Experimental results

Pb2WO5 (C2/c, 297 K) by measurement -> unit cell a = 14.1 Å, b = 5.858 Å, c = 12.688 Å
Li2Ti6O13 (C2/m, powder) by measurement -> unit cell a = 15.306 Å, b = 3.747 Å, c = 9.14 Å
C5H8O2N2 (P21/c, 100 K) by measurement -> unit cell 9.47 Å³ per atom
HgSe (F-43m, zincblende, 293 K) by measurement -> unit cell a = 6.085 Å
CdCuF4 (I4/mcm, 293 K) by measurement -> unit cell a = 5.328 Å, c = 10.32 Å, 12.21 Å³ per atom
TbCrO4 (I41/amd, powder) by measurement -> unit cell a = 7.165 Å
TbSnPd2 (Fm-3m) by measurement -> unit cell a = 6.736 Å, 19.10 Å³ per atom
La7Ir3 (P63mc, powder, hexagonal Th7Fe3-type) by measurement -> unit cell a = 10.238 Å, c = 6.478 Å